Ti4Co2O
Band gap: 0 eV

Cs2TiBr2I4
Band gap: 1.04 eV

Gd2Ti2S2O5
Band gap: 1.88 eV

Ti3Ir
Band gap: 0 eV